| Crystal | Band gap (eV) |
|---|---|
| mercury thiogallate (HgGa2S4) | 2.84 |
| RbHfCuS3 | 1.7 |